CrFeO₃ has a bandgap of around 1.67 eV.

For BaFe₂Se₃, the bandgap is approximately 0.25 eV.

For KFe₂As₂, the bandgap is zero.

Elemental iron has a bandgap of 0 eV. It is a metal.